Ba0.4Sr0.6Nb2O6 has a 3.35 eV band gap. The band gap of BaCo2As2 is 0 eV, as it is metallic.